The band gap in Cd0.5Ca0.5O amounts to approximately 2.83 eV.

Zn0.33Cd0.67Se has a band gap of approximately 1.99 eV.

The band gap of CsCdYSe3 (2.54 eV) is narrower than that of CaCl2 (10.5 eV).

CaSiN2 (orthorhombic) is characterized by a band gap of 4.16 eV.

CaMgZnN2 is a semiconductor with a band gap of around 2.45 eV.

The accepted value for the band gap of Ca2.5Sr0.5Ti2O7 is around 3.9 eV.

How wide is the band gap in CaBi4Ti4O15? It's 3.36 eV.

Ca2P2O7 is an insulator. Its band gap is approximately 8.3 eV.

CaF2 exhibits a band gap of approximately 12.0 eV.